With a band gap of about 3.6 eV, iron pyroborate is a wide-gap material.

Consider silver bismuthate (AgBiO3), which has a band gap of 0.87 eV.